Hf3Ge2 (P4/mbm, polycrystal, 1170 K): Solubility limit of Nb in U3Si2-type Hf3Ge2 at 897 °C: the greatest Nb content, in at.% of all atoms, that replaces Hf while the structure is kept (homogeneity range 0 to 2 at.% Nb at 40 at.% Ge) by measurement -> value 2 at.% Nb
Si2Mo (I4/mmm): Highest Nb content at which combustion-synthesised Mo(1-x)NbxSi2 (Nb replacing Mo, not Si) was a homogeneous tetragonal C11b solid solution; with more Nb the hexagonal C40 phase also appears. The source gives the same limit for Nb and V by measurement -> value 5 at.% Nb